U3Si has no band gap: it is a metal.

URhSi has a band gap of 0 eV. It is a metal.